Band-gap energy
- GeBi4Te7: 0.21 eV
- Bi2Te1.584S1.416: 0.2 eV
- caesium telluride: 3.3 eV
- Te2P2O9: 4.3 eV
- CuTeI: 1.4 eV
- CuTeBr: 1.4 eV
- Sc6NiTe2: 0 eV
- CuBaSiTe3: 1.65 eV
- aluminium telluride: 2.5 eV
- CsZnGdTe3: 2.12 eV